MnSnNi2 (Fm-3m) | lab-measured | unit cell a = 6.05 Å
Ba2ScO3FeAs (P4/nmm, powder, tetragonal Sr2GaO3CuS type, 297 K) | lab-measured | unit cell a = 4.13 Å, c = 16.8 Å
C5H3S (P-1, 298 K) | lab-measured | unit cell 11.8 Å³ per atom
MnH8C4N2O6 (C2/c, 110 K) | lab-measured | unit cell 10.3 Å³ per atom
ZnH4C5N2O5 (P21/c, 295 K) | lab-measured | unit cell 9.9 Å³ per atom
CdAu2F12 (C2/c) | lab-measured | unit cell 14.5 Å³ per atom
Li14SnP6 (Fm-3m, powder, cubic Li3Bi-type with mixed Li/Sn sites, 300 K) | lab-measured | unit cell a = 6.02 Å
CsCN5 (P21/c, 293 K) | lab-measured | unit cell 16.4 Å³ per atom